The accepted value for the band gap of Na2KSb is approximately 1.0 eV. The band gap of SbSn is 0 eV, as it is metallic. Take the band gap of CrSbSe3 to be 0.7 eV. LaSbSe2O has a 1.0 eV band gap. Eg(Cs3Sb) = 1.6 eV. KSb5S8 is a semiconductor whose band gap is around 1.82 eV. Eg(Ca5In2Sb6) = 0.64 eV. Sb2Te3 is a narrow-gap material with a band gap of 0.3 eV. BaRu4Sb12 is a metallic conductor, and has no band gap. The accepted value for the band gap of Y2GdSbO7 is 2.44 eV.